Values from experiment

Bi2Se3 (C2/m, powder): Pressure at which monoclinic C2/m beta-Bi2Se3 begins to form from rhombohedral R-3m Bi2Se3 on compression at room temperature (the two phases coexist up to at least 12 GPa) | measured | value 9.7 GPa